La₂Rh₃Si₅ is a metal ($E_g$ = 0 eV).

Ti₃SiC₂ is a metal, with no forbidden gap.